Cs₃Bi₂I₆Br₃ is a semiconductor whose band gap is around 2.05 eV.

Cs₂O's band gap is 2.0 eV.

Cs₂InAgBr₆ possesses a band gap of about 2.36 eV.

What is the band gap of Cs3Bi0.8Sb1.2Br9? It is about 2.45 eV.